Values from experiment

[experimental] Hf0.8Y0.2O1.9 (Fm-3m, film, 84 nm): refractive index = 2.07
[experimental] NH4CdCl3 (Pnma, powder, at 589 nm, least principal value): refractive index = 1.711